| Material | Bandgap (eV) |
|---|---|
| Ba2TbBiO6 | 0.92 |
| technetium (Tc) | 0 |